Bandgap
- BaB2O4: 6.2 eV
- PrVO4: 3.06 eV
- Hg2Nb2O7: 1.8 eV
- Sm2O3: 5.0 eV
- Sn0.97Ni0.03O2: 3.76 eV
- EuV2BiO8: 2.64 eV
- Ti0.9375V0.0625O2: 2.91 eV
- Ca2NiOsO6: 0.33 eV
- Co0.6Zn0.4Fe2O4: 1.32 eV
- Os4Al13: 0 eV